{"formula": "Sm2Co3Al9 (Cmcm, powder)", "source": "experimental", "unit cell": "b = 7.519 Å"}
{"formula": "GdVO4 (I41/amd, powder, 298 K)", "source": "experimental", "unit cell": "a = 7.21 Å, c = 6.346 Å"}
{"formula": "YNi3.75Ga1.25 (P6/mmm)", "source": "experimental", "unit cell": "a = 4.935 Å, c = 4.044 Å"}
{"formula": "CrCl3 (C2/m, monoclinic layered, 298 K)", "source": "experimental", "unit cell": "a = 5.959 Å, b = 10.321 Å, c = 6.114 Å"}
{"formula": "Rb4O6 (I-4, powder, tetragonal, charge-ordered, 100 K)", "source": "experimental", "unit cell": "a = 8.67 Å, c = 10.364 Å"}
{"formula": "LaOs2Si2 (I4/mmm)", "source": "experimental", "unit cell": "a = 4.199 Å"}
{"formula": "Cs2NaRhCl6 (R-3m, 12-layer polytype, powder)", "source": "experimental", "unit cell": "a = 7.269 Å, c = 36.378 Å"}
{"formula": "Pb0.9925Cr0.0075Se (Fm-3m)", "source": "experimental", "unit cell": "a = 6.118 Å"}
{"formula": "Na2S2O3 (Pna21)", "source": "experimental", "unit cell": "a = 10.674 Å, b = 15.812 Å, c = 7.991 Å, 16.06 Å³ per atom"}
{"formula": "ZrCo (Pm-3m)", "source": "experimental", "unit cell": "a = 3.196 Å"}
{"formula": "NaTi2BiO6 (R3c, 295 K)", "source": "experimental", "unit cell": "a = 5.482 Å, c = 13.542 Å"}
{"formula": "LiMn4O8 (P213, 293 K)", "source": "experimental", "unit cell": "a = 8.153 Å, 10.42 Å³ per atom"}
{"formula": "Na2H14C6S2Cl2O9 (C2/c, 293 K)", "source": "experimental", "unit cell": "11.29 Å³ per atom"}
{"formula": "BaAu2Sb2 (P21/m)", "source": "experimental", "unit cell": "a = 4.899 Å"}
{"formula": "NiH10C5N2O8 (P-1, 200 K)", "source": "experimental", "unit cell": "9.37 Å³ per atom"}
{"formula": "LaPtSi3 (I4mm, powder, tetragonal BaNiSn3-type)", "source": "experimental", "unit cell": "a = 4.347 Å, c = 9.633 Å"}